Ca3V2O8 (R3c, powder, trigonal whitlockite-related, 296 K): B0', third-order Birch-Murnaghan by measurement -> value 3.7 1
CeO2 (Fm-3m, powder): Pressure derivative dK/dP of the isothermal bulk modulus of fluorite CeO2 at zero pressure (positive means stiffening under compression), from a third-order Birch-Murnaghan fit with K0 = 202 GPa; micrometre powder; uncertainty 0.04 by measurement -> value 4.25 1